| Material | Eg (eV) |
|---|---|
| Ga0.2In0.8P | 1.54 |
| Al1.04In0.96P2 | 2.3 |
| Cs₆Sn₂Se₄(PSe₅)₂ | 2.09 |
| PRuTi | 0 |
| GeP | 0.9 |
| La₆Ni₆P₁₇ | 0 |
| SnP₂S₆ | 2.3 |
| NiPS₃ | 1.6 |
| MoNiP | 0 |
| YOs₄P₁₂ | 0 |